Bi6Tl3 is a metal, with no bandgap.

How wide is the bandgap in Tl4CdI6? It's about 2.8 eV.

TlTaS3 ($E_g$ = 0.78 eV) is a semiconductor.

Tl2Au4S3 has a bandgap of 1.63 eV.